The forbidden gap is 1.71 eV for Cs₂Sn₂IBr₅, 1.29 eV for Cs2SnI5.28Br0.72, 3.8 eV for Cs₃Cu₂I₅, 4.17 eV for CsAgCl₂, 3.33 eV for CsBa₂GeS₄Cl, 1.07 eV for Cs₂ZnGe₃Te₈, 2.91 eV for Cs₂Ga₂S₅, 2.54 eV for CsHgYSe₃, 2.57 eV for CsCdDySe₃ and 2.5 eV for CsAu.